Ba₂Mo₁₅Se₁₉ is a metal, with no energy gap. MgMoO₄ has a 4.97 eV energy gap. Mo₃Al₂C has no energy gap: it is a metal. The accepted value for the energy gap of Bi₂Mo₃O₁₂ is approximately 2.88 eV. The energy gap of PrMo₆Se₈ is 0 eV, as it is metallic. The conduction band of Bi₂Mo₂O₉ lies approximately 3.1 eV above its valence band. RhMo is a metallic conductor, and has no energy gap. What is the energy gap of Mo₂Re? It has none, as it is a metal. Ag₂Mo₂O₇ and Ag₂Mo₃Te₃O₁₆ have energy gaps of 2.63 and 2.85 eV, respectively.